Reported measurements

## CaAu2H2F14 (P-1, triclinic, 150 K)
Lab-measured results
unit cell: a = 5.66 Å, b = 8.88 Å, c = 10.1 Å